With a band gap of 0.6 eV, AgBiSe₂ is a semiconductor.

AgBi₂ has no band gap: it is a metal.

The accepted value for the band gap of ZnBi₁₂O₂₀ is 2.69 eV.

PtBiSe has a band gap of 0 eV. It is a metal.

With a band gap of 2.1 eV, Bi1.5Sb0.5YO4Cl is a semiconductor.

BiLi is a metal, with no band gap.

YBi is a metallic conductor, and has no band gap.

The band gap in LiTa₃(Bi₂O₇)₂ amounts to 3.5 eV.

For CuBi₂O₄, E_g = 1.75 eV.

The band gap of Bi₂Te₃ is around 0.15 eV.